Experimental results

| formula | unit cell, measured |
|---|---|
| CsBi3Se5 (Pnma, 293 K) | a = 22.74 Å, b = 4.171 Å, c = 12.472 Å, 32.86 Å³ per atom |
| Zn3Ta2O8 (C2/c) | a = 9.499 Å, b = 8.411 Å, c = 8.881 Å |
| H10PtC6N2Cl4 (P21/c, 100 K) | 13.30 Å³ per atom |
| KMnF4 (P21/c) | 14.23 Å³ per atom |
| CsEuMo2O8 (P2/c, 300 K) | 16.34 Å³ per atom |
| C2H3O2 (P21/c, 180 K) | 8.67 Å³ per atom |
| CoSO4 (Cmcm, powder, 298 K) | c = 6.522 Å |
| C3H5O4N4Cl (P21/c, 150 K) | 10.99 Å³ per atom |